The forbidden gap in Y4S3(Si2O7) amounts to 3.6 eV.

YPtSb is a narrow-gap material whose forbidden gap is 0.16 eV.

CuYO2 is characterized by a forbidden gap of approximately 3.5 eV.

Ge10Rh4Y5 is a metallic conductor, and has no forbidden gap.